Bandgap
- TlFeSe2: 0.68 eV
- copper nickel tin selenide (Cu2NiSnSe4): 1.1 eV